| formula | value [A per mol% FeS], experimental |
|---|---|
| ZnS (P63mc, powder): Increase of the lattice constant a of wurtzite ZnS for each mol% of Zn replaced by Fe, linear from 0 to 34 mol% FeS (positive means expansion) | 0.00049 |